The bandgap of Y₂Ir₂O₇ is about 0.4 eV.

The bandgap of Rh₅Y is 0 eV, as it is metallic.

YN is characterized by a bandgap of about 1.5 eV.

The conduction band of Y₄AlSiNO₈ lies 4.56 eV above its valence band.

Another example is YP, with a bandgap of 1.0 eV.

Re₂Y has no bandgap: it is a metal.